Gap
- Li₂Mg₂Ge₂S₆: 3.18 eV
- CuPb₁₃Sb₇S₂₄: 1.44 eV
- Bi₂OS₂: 0.99 eV
- RuS1.90: 1.25 eV
- CsSbS₆: 2.25 eV
- iron arsenide sulfide (FeAsS): 0.78 eV